Table 3. Band gap of some solids
Material	$E_g$ (eV)
InGaZnO4	3.5
Mg(SbO3)2	4.05
LiAg3(RuO3)2	0.1
Dy2Mo2O7	0.17
AgAlO2	2.95
CuScO2	3.5
CoCr2O4	2.5
Ba2GdSbO6	4.46
Ba3SiO	0.62
Ca3GeO	0.8